Table 8. Band gap of some solids
Material	Eg (eV)
praseodymium vanadate	3.06
vanadium trialuminide	0
Pr3WO6Cl3	3.34
tungsten(IV) selenide	1.2
CsZr0.5W1.5O6	3.5
copper tungsten sulfide	2.1
NaBiMo1.5W0.5O8	3.13
CsTi0.5W1.5O6	3.5
KY(WO4)2	4.3
tricalcium tungstate	3.6